Take the band gap of Zn0.9Ga0.1N0.1O0.9 to be approximately 2.82 eV.

C24H26N2O2S2 has a 2.74 eV band gap.

For C24H56BiI9N4, the band gap is 1.58 eV.

Consider SrTaO2N, which has a band gap of 2.1 eV.

The band gap of Cr2N is 0 eV, as it is metallic.

Li2SrMn2N2 is a metal (E_g = 0 eV).